| Compound | E_g (eV) |
|---|---|
| CrOCl | 2.8 |
| ZnS0.7O0.3 | 3.1 |